Band-gap energy
- Cu₂PbGeS₄: 1.55 eV
- Ba₅In₄Te₄S₇: 2.13 eV
- Tl₃PS₄: 2.2 eV
- Cs₂ZnGe₃S₈: 3.32 eV